Table 4. Band gap of some solids
Material	E_g (eV)
Ir₆In₃₂S₂₁	1.48
GaS	2.5
SnS₂	2.2
NdS	0